Zn0.24Ga0.76N0.76O0.24 is a semiconductor whose forbidden gap is about 2.78 eV. Y2O2Bi is a metallic conductor, and has no forbidden gap. PbBiO2Cl has a forbidden gap of about 2.55 eV. Nd2Hf2O7 is a wide-gap material whose forbidden gap is 5.0 eV. TeO3's forbidden gap is 3.25 eV. It takes about 1.42 eV to lift an electron across the forbidden gap of SrCuO2.